{"formula": "ThO2 (Fm-3m, fluorite, 300 K)", "source": "experimental", "elastic constant C44 [GPa]": 79.7}
{"formula": "Ni2MnGa (Fm-3m)", "source": "experimental", "elastic constant C44 [GPa]": 103}
{"formula": "ErVO4 (I41/amd)", "source": "experimental", "elastic constant C44 [GPa]": 50.1}
{"formula": "LiTaO3 (R3c, 296 K)", "source": "experimental", "elastic constant C44 [GPa]": 95.21}